| Crystal | E_g (eV) |
|---|---|
| NaBiMoWO8 | 3.24 |
| K3WO3F3 | 4.3 |
| KY(WO4)2 | 4.3 |
| Sr2WO5 | 4.0 |
| Tc3W2 | 0 |
| Li2WO4 | 4.1 |